Bandgap
- Cs4MnSb2Cl12: 2.98 eV
- CaMnO3: 1.55 eV
- MnSe: 2.5 eV
- Zn0.9Mn0.1Ga2Se4: 2.34 eV
- YMnO3: 1.28 eV
- MnGeN2: 2.5 eV
- MnO2 (β): 0.26 eV
- MnSi: 0 eV
- CaMnBi2: 0 eV
- Cd0.89Mn0.11Te: 1.75 eV